Bandgap
- UPd₂Si₂: 0 eV
- U₆Ni: 0 eV
- U₂Pt₂In: 0 eV
- UPS: 0 eV
- uranium(IV) oxide (UO₂): 2.1 eV
- UPt₅: 0 eV